It takes approximately 3.95 eV to lift an electron across the energy gap of La3Ga5.5Nb0.5O14. How wide is the energy gap in Zn0.12Mn0.88Ga2Se4? It's approximately 2.65 eV. Ga2Te3 and LiGaGe2Se6 have energy gaps of 1.1 and 2.64 eV, respectively.